Values from experiment

- VO2 (P42/mnm, polycrystal): Ti content at the top (830 K) of the miscibility gap in rutile V1-xTixO2; the gap is shifted to the V-rich side of the symmetric 50 mol%: value (measured) 34 mol% Ti